Experimental results

## Ca3Al2Si3O12 (Ia-3d, 298.15 K)
Experimental results
standard entropy: 260.2 J/(mol K)

## AgSbSe2 (Fm-3m, 298 K)
Experimental results
standard entropy: 174.6 J/(mol K)

## Nd (P63/mmc, 298.15 K)
Experimental results
standard entropy: 71.5 J/(mol K)

## CdO (Fm-3m, 298.15 K)
Experimental results
standard entropy: 54.8 J/(mol K)

## GaTe (C2/m, 298.15 K)
Experimental results
standard entropy: 81.3 J/(mol K)

## TiCl3 (R-3, 298.15 K)
Experimental results
standard entropy: 139.7 J/(mol K)

## K2SO4 (Pnma, 298.15 K)
Experimental results
standard entropy: 175.6 J/(mol K)

## NaNH2 (Fddd, 298.15 K)
Experimental results
standard entropy: 76.92 J/(mol K)

## Hg2Cl2 (I4/mmm, 298.15 K)
Experimental results
standard entropy: 192 J/(mol K)

## FeCr2O4 (Fd-3m, 298.15 K)
Experimental results
standard entropy: 152.2 J/(mol K)